Table 4. Bandgap of some solids
Material	Eg (eV)
CaFeOS	1.43
indium trihydroxide (In(OH)3)	5.15